{"formula": "Ba2NaCu3S5 (C2/m, 293 K)", "source": "measured", "unit cell": "21.3 Å³ per atom"}
{"formula": "La3PbI3 (I4132, 293 K)", "source": "measured", "unit cell": "a = 12.81 Å, 37.5 Å³ per atom"}
{"formula": "In3P2O8 (I-43d, 293 K)", "source": "measured", "unit cell": "a = 11.15 Å, 13.3 Å³ per atom"}
{"formula": "C4H9NO6SeV (P-1, 100 K)", "source": "measured", "unit cell": "10.4 Å³ per atom"}
{"formula": "CsAlAgF6 (Pnma)", "source": "measured", "unit cell": "a = 7.38 Å, b = 7.24 Å, c = 10.35 Å, 15.4 Å³ per atom"}
{"formula": "Pd17Se15 (Pm-3m)", "source": "measured", "unit cell": "a = 10.61 Å, 18.6 Å³ per atom"}
{"formula": "HgSe0.5S0.5 (F-43m)", "source": "measured", "unit cell": "a = 5.96 Å"}
{"formula": "ZnH10C4O8 (P21/c, 296 K)", "source": "measured", "unit cell": "8.9 Å³ per atom"}
{"formula": "ThSnPt (F-43m)", "source": "measured", "unit cell": "a = 6.74 Å"}
{"formula": "Zn4B6O13 (I-43m, 180 K)", "source": "measured", "unit cell": "a = 7.47 Å, 9.1 Å³ per atom"}
{"formula": "TlBr (Pm-3m)", "source": "measured", "unit cell": "a = 3.98 Å, 31.5 Å³ per atom"}
{"formula": "K2AgAs (C2221)", "source": "measured", "unit cell": "a = 10.02 Å"}
{"formula": "Sr2YbRuO6 (P21/c, ceramic, monoclinic double perovskite, P21/n setting)", "source": "measured", "unit cell": "a = 5.72 Å, b = 5.72 Å, c = 8.09 Å"}
{"formula": "Sr2Co0.25Fe0.75TeO6 (C2/m, 295 K)", "source": "measured", "unit cell": "b = 5.6 Å"}
{"formula": "Ba2NaCu3O6 (Fmmm)", "source": "measured", "unit cell": "a = 8.42 Å, b = 11.44 Å, c = 14.41 Å, 14.5 Å³ per atom"}
{"formula": "PtC5N3H9I2 (Pca21, 150 K)", "source": "measured", "unit cell": "a = 17.88 Å, b = 6.8 Å, c = 8.36 Å, 12.7 Å³ per atom"}
{"formula": "V3Al (Fm-3m, D03 (pseudo-Heusler))", "source": "measured", "unit cell": "a = 6.14 Å"}
{"formula": "Zr5In2Ni5Sb3 (F-43m)", "source": "measured", "unit cell": "a = 6.1 Å"}
{"formula": "PH9C2N4O4 (Cc, 293 K)", "source": "measured", "unit cell": "9.3 Å³ per atom"}
{"formula": "Ti0.81Hf0.19Ni1.01Sn (F-43m, half-Heusler cubic)", "source": "measured", "unit cell": "a = 5.96 Å"}
{"formula": "Cu2MnSiS4 (Pmn21, powder, 295 K)", "source": "measured", "unit cell": "a = 7.54 Å, b = 6.44 Å, c = 6.19 Å"}
{"formula": "HfGaRh (P-62m)", "source": "measured", "unit cell": "a = 7.24 Å, c = 3.28 Å"}
{"formula": "H5C5NO (P41212, 295 K)", "source": "measured", "unit cell": "a = 5.57 Å, c = 13.51 Å, 8.7 Å³ per atom"}
{"formula": "C8H6Cl2LiN2O5 (P-1, 120 K)", "source": "measured", "unit cell": "12.1 Å³ per atom"}
{"formula": "KAsF6 (R-3)", "source": "measured", "unit cell": "a = 7.39 Å"}
{"formula": "H6C2N2O (P21/c, 298 K)", "source": "measured", "unit cell": "9.3 Å³ per atom"}
{"formula": "Pr4Co2InGe4 (C2/m, 173 K)", "source": "measured", "unit cell": "a = 15.87 Å, b = 4.32 Å, c = 7.23 Å"}
{"formula": "CoGeO3 (C2/c)", "source": "measured", "unit cell": "11.1 Å³ per atom"}
{"formula": "FePS3 (C2/m, monoclinic C2/m layered)", "source": "measured", "unit cell": "a = 5.95 Å, b = 10.3 Å, c = 6.72 Å"}
{"formula": "Co2Ge (Pnma, orthorhombic Co2Si-type)", "source": "measured", "unit cell": "a = 5.02 Å, b = 3.82 Å, c = 7.26 Å"}
{"formula": "AgCuVO4 (Pnma, orthorhombic, Pnma setting, 300 K)", "source": "measured", "unit cell": "a = 9.26 Å, b = 6.78 Å, c = 5.4 Å"}
{"formula": "Sc2MnNiO6 (P21/c, powder, 295 K)", "source": "measured", "unit cell": "a = 5 Å"}